Forbidden gap
- RbZn2BO3Cl2: 6.26 eV
- RbEuAsS3: 2.0 eV
- RbV3Sb5: 0 eV
- RbPb2Cl2Br3: 3.62 eV